SbNbO4 is a wide-gap material with a forbidden gap of about 3.1 eV.

What is the forbidden gap of NbCu3Se4? It is around 2.14 eV.

The forbidden gap of OsNb3 is 0 eV, as it is metallic.

The forbidden gap of Nb3Al is 0 eV, as it is metallic.

What is the forbidden gap of Nb2CS2? It has none, as it is a metal.

LiNb3O8's forbidden gap is around 3.71 eV.